CaS has a 4.4 eV band gap.

CaSnN2 is characterized by a band gap of about 2.3 eV.

CaMg2N2 is characterized by a band gap of 3.2 eV.

CaCe2S4 exhibits a band gap of 2.15 eV.

For CaF2, $E_g$ = 12.0 eV.

ScCuCa0.05O2 has a band gap of about 3.93 eV.

$E_g$(C20H6F12N2S2) = 2.91 eV.

Mo2Ti2AlC3 is a metal, with no band gap.

SrC6 has no band gap: it is a metal.

What is the band gap of MoVC? It has none, as it is a metal.